{"formula": "CH2N2 (Pnma, 150 K)", "source": "experimental", "unit cell": "a = 5.578 Å, b = 6.324 Å, c = 10.799 Å, 9.52 Å³ per atom"}